Table 3. Energy gap of some solids
Material	Eg (eV)
K2BaSnS4	3.09
BaPt2Sb2	0
Ba3GeTeS4	2.5
BaZnBi2	0
BaFe2Al9	0
Ba5Nb4O15	3.8
BaTiS3	0.3
CsBa2SnS4Cl	2.6
BaPrCuS3	2.1
BaFe1.79Se3	0.3